The band gap is 1.73 eV for Ag2SrGeS4 and 2.63 eV for disilver dimolybdate (Ag2Mo2O7).